Rb2Sn4S9 has a wider gap (2.56 eV) than Rb2MnP2Se6 (2.41 eV).

The valence and conduction bands of RbZnAgS2 are separated by approximately 2.05 eV.

It takes approximately 1.95 eV to lift an electron across the gap of RbPAuSe3.

Another example is RbZn2BO3Cl2, with a gap of 6.26 eV.

Bi2Rb has a gap of 0 eV. It is a metal.

With a gap of 2.5 eV, RbTaN2 is a semiconductor.

RbCuZrSe3 is a semiconductor whose gap is 0.95 eV.

RbCl possesses a gap of around 8.29 eV.

Rb2Te's gap is 3.3 eV.